CrAsRh is a metal ($E_g$ = 0 eV). With a band gap of 1.24 eV, Cu3AsS4 is a semiconductor.